Reported measurements

- Ba2NiSi3 (P-62m, 293 K): unit cell (measured) a = 11.392 Å, c = 3.938 Å
- LaCo2As2 (I4/mmm, powder, 295 K): unit cell (measured) a = 4.054 Å
- NaInMo2O8 (P-1): unit cell (measured) 15.82 Å³ per atom
- Co8TeAs2O16 (Cmce): unit cell (measured) a = 6.02 Å, b = 23.763 Å, c = 8.481 Å, 11.23 Å³ per atom
- YbFe2Zn20 (Fd-3m, powder, cubic CeCr2Al20-type, 300 K): unit cell (measured) a = 14.045 Å
- K2B10H6O19 (P-1, 100 K): unit cell (measured) 10.44 Å³ per atom
- CoV2O4 (Fd-3m, powder, cubic spinel): unit cell (measured) a = 8.407 Å
- ZrPdSi (Pnma): unit cell (measured) a = 6.59 Å, b = 3.89 Å, c = 7.57 Å
- HfGe2 (Cmcm, polycrystal): unit cell (measured) a = 3.793 Å
- C23H27Si (P-1, 123 K): unit cell (measured) 9.48 Å³ per atom
- YTl3 (Pm-3m): unit cell (measured) a = 4.685 Å, 25.71 Å³ per atom
- Cu3Sn (Cmcm, 293 K): unit cell (measured) a = 5.52 Å, b = 47.79 Å, c = 4.333 Å, 14.29 Å³ per atom